Values from experiment

- SiNi3 (Pm-3m, polycrystal, 1323 K): Solubility of Nb in the L12 (beta1) Ni3Si phase at 1323 K: approximate Nb content, in at.% of all atoms, of that phase when saturated against Nb-rich phases (NbNi3 or Nb6Ni16Si7). The saturated phase is poor in Si, with about 78 at.% Ni and 19 at.% Si: value (experimental) 3 at.%
- Co3Mo (P63/mmc, 1073 K): Highest solid solubility of Cr measured in Co3Mo at 800 °C, in at.% of all atoms, in Co-Cr-Mo-Si alloys with 70 at.% Co, where Co3Mo takes up little Si (a solubility, not an enthalpy): value (experimental) 13.4 at.%